Ca2FeCuSO3 (P4/nmm, powder, 300 K) was studied experimentally, and its unit cell equals a = 3.829 Å, c = 14.959 Å. As measured, Na3WClO4 (P4/nmm, 293 K) is found to have a unit cell of a = 7.518 Å, c = 5.36 Å, 16.83 Å³ per atom.